Strontium plumbate has a band gap of about 1.76 eV.

The band gap of SrPd2P2 is 0 eV, as it is metallic.

With a band gap of 1.94 eV, SrNdCuS3 is a semiconductor.

Li2SrSnS4 is a wide-gap material with a band gap of 3.1 eV.

For Li2HgSnSe4, the band gap is 1.93 eV.

E_g(KSnSb) = 0.54 eV.